Table 5. Energy gap of some solids
Material	E_g (eV)
SrPd₂As₂	0
Ca₄Al₂O₆Fe₂As₂	0
KSnAsS₅	2.11
LiEuAsS₃	2.0
As₂Se₃	2.1
Nb₃As	0